Table 6. Band gap of some solids
Material	$E_g$ (eV)
MgAgSb	0.16
KAg₂PS₄	2.92